Table 6. Forbidden gap of some solids
Material	Eg (eV)
La2Ni2In	0
indium antimonide (InSb)	0.17
Tl0.8In0.8Sn0.2Se2	1.79
SrIr4In2Ge4	0.25
Al0.9In1.1Se3	2.3
indium(III) oxide (In2O3)	2.8